Laboratory data

BaGa2H2 (P-3m1) | experimental | unit cell a = 4.53 Å, c = 4.9 Å, 17.4 Å³ per atom